Laboratory data

[measured] H7C6NO3 (P21/c, 294 K): unit cell = 9.4 Å³ per atom
[measured] Pr21Fe8Bi7C12 (Fm-3m, 293 K): unit cell = a = 16.21 Å, 22.2 Å³ per atom
[measured] Sr0.9955Pr0.003Ti0.9Zr0.1O3 (Pm-3m): unit cell = a = 3.92 Å
[measured] NbGe2 (P6422): unit cell = a = 4.97 Å, c = 6.79 Å
[measured] C5H9O2N9S (P-1, 150 K): unit cell = 10.0 Å³ per atom
[measured] HgS (F-43m): unit cell = a = 5.85 Å, 25.0 Å³ per atom
[measured] RbMnAs (P4/nmm, powder, 10.6 K): unit cell = a = 4.4 Å
[measured] Cd0.95Ni0.05O (Fm-3m, film): unit cell = a = 4.68 Å
[measured] LaFeTeO6 (P-3, powder): unit cell = c = 10.36 Å
[measured] In0.64Ga0.36N (P63mc, wurtzite): unit cell = a = 3.41 Å, c = 5.51 Å
[measured] CaGa4O7 (C2/c): unit cell = 13.4 Å³ per atom
[measured] C12H8BrFO (Cc, 150 K): unit cell = 11.2 Å³ per atom
[measured] C9H6O7Sr (P-1, 200 K): unit cell = 10.6 Å³ per atom
[measured] NH4N3 (Pmna): unit cell = c = 8.67 Å
[measured] CeB6 (Pm-3m, simple cubic hexaboride): unit cell = a = 4.13 Å
[measured] DyNiSn (Pnma, polycrystal): unit cell = a = 7.1 Å, b = 4.45 Å, c = 7.65 Å
[measured] TbNi3Ga2 (P6/mmm): unit cell = a = 8.71 Å, c = 4.12 Å
[measured] TaCoTe2 (P21/c, powder, 298 K): unit cell = a = 8.15 Å, b = 6.26 Å, c = 7.79 Å
[measured] LiFeP (P4/nmm): unit cell = a = 3.7 Å
[measured] Na3B5Pt9 (Cmcm): unit cell = a = 5.54 Å, b = 11.4 Å, c = 15.05 Å, 14.0 Å³ per atom
[measured] Co0.96Fe0.02Ni0.01Sb0.99As0.01S (Pmn21): unit cell = a = 3.6 Å, b = 4.87 Å, c = 5.84 Å
[measured] AlTiVNb (Im-3m, bcc solid solution): unit cell = a = 3.19 Å
[measured] Ce2Si3Rh (P-62c): unit cell = a = 8.26 Å, c = 8.44 Å, 20.8 Å³ per atom
[measured] Ca2SiO4 (P21/c): unit cell = b = 6.76 Å
[measured] ZrV2 (Fd-3m): unit cell = a = 7.43 Å, 17.1 Å³ per atom
[measured] NiO (Fm-3m, powder, rock salt (B1), cubic description): unit cell = a = 4.18 Å
[measured] C6H4Cl4GaNSTe (P-1, 290 K): unit cell = 17.8 Å³ per atom
[measured] Yb6Ti4Al43 (P63/mcm, 293 K): unit cell = a = 11.06 Å, c = 17.88 Å, 17.9 Å³ per atom
[measured] NbN (Fm-3m): unit cell = a = 4.41 Å, 10.7 Å³ per atom
[measured] C8H7FO3 (C2, 122 K): unit cell = 9.9 Å³ per atom
[measured] Tl2Mo9S11 (R-3): unit cell = a = 9.3 Å, c = 35.37 Å, 20.1 Å³ per atom
[measured] Ho(AlGe)2 (P-3m1): unit cell = a = 4.19 Å, c = 6.65 Å